USnAu is metallic, so its gap is 0 eV.

The conduction band of Ag2BaSnS4 lies approximately 1.88 eV above its valence band.

Tl2SnSe3 has a 1.3 eV gap.

The gap of Co3Sn2S2 is 0 eV, as it is metallic.

With a gap of 3.1 eV, Li2SrSnS4 is a wide-gap material.

Consider La3SnGa5O14, which has a gap of approximately 4.6 eV.